Measured properties

formula	highest zone-centre phonon (measured) [cm⁻¹]
Zn3P2 (P42/nmc, 295 K)	363
Gd2Sn2O7 (Fd-3m)	741
TaAs (I41md, at room temperature, by polarised Raman scattering, on a single crystal)	261
K2ReCl6 (Fm-3m, cubic antifluorite (K2PtCl6 type), 293 K)	354.9
BaSO4 (Pnma, 295 K)	1166
CaZnF4 (I41/a, scheelite, 300 K)	474
GaSb (F-43m, by Raman scattering, on a bulk sample)	226
Cs2LiMn(CN)6 (Fm-3m, powder)	2125